AgRhO₂
Band-gap energy: 1.7 eV

AgAsSe₂
Band-gap energy: 0.9 eV

silver orthothiophosphate (Ag₃PS₄)
Band-gap energy: 2.43 eV

AgIn₅Te₈ (alloy)
Band-gap energy: 0.99 eV